Lu0.5Er0.5VO4 is a wide-gap material whose forbidden gap is around 3.68 eV. What is the forbidden gap of elemental erbium (Er)? It has none, as it is a metal.